Reported measurements

- GaSe (R3m): Frequency of the rigid-layer (interlayer shear) E'(2) phonon in ε-polytype GaSe with 0.38 mass% Te (about 0.44% of the Se replaced), down from 0.584 THz undoped: value (lab-measured) 0.58 THz